Band gap
- LiZnN: 1.98 eV
- MgZn3Te4: 2.4 eV
- ZnSnSb2: 0.4 eV
- Ca2ZnN2: 1.6 eV